germanium(IV) selenide
Band-gap energy: 2.5 eV

CuInGeSe4
Band-gap energy: 1.26 eV

RbPAuSe3
Band-gap energy: 1.95 eV

CsCdSmSe3
Band-gap energy: 2.47 eV